CdCNi3 is metallic, so its band gap is 0 eV.

For LaNiSi, the band gap is zero.

What is the band gap of NiS? It is about 0.15 eV.

NiS2 exhibits a band gap of 0.27 eV.

LaNiAl is a metal, with no band gap.

How wide is the band gap in LiNiO2? It's 0.4 eV.

Sn0.97Ni0.03O2's band gap is 3.76 eV.

E_g(Ca2NiOsO6) = 0.33 eV.

YNi2B2C is a metal (E_g = 0 eV).

Ni3Ga has no band gap: it is a metal.